Going from SrSn(PO₄)₂ to Sr₂YTaO₆, the energy gap rises from 3.76 eV to 4.7 eV. Sr(ZnN)₂ is characterized by an energy gap of 1.6 eV. SrPd₂Bi₂ has no energy gap: it is a metal.